| Compound | Eg (eV) |
|---|---|
| LaRhSi3 | 0 |
| LaSi10 | 0 |
| LaMg0.6667Ta0.3333O3 | 4.6 |
| La3Ir4Sn13 | 0 |
| La4Ti3O12 | 3.9 |
| LaZnAsO | 1.5 |
| La5As2S9Cl3 | 2.87 |
| LaTiO3 | 0.2 |
| GaLa3 | 0 |
| LiBr | 7.6 |